Going from iridium(IV) selenide to Li2BaSiSe4, the band gap rises from 1.0 eV to 2.47 eV.

AgGaSnSe4 is a semiconductor with a band gap of about 1.7 eV.

BaBiSe3 (Eg = 0.9 eV) is a semiconductor.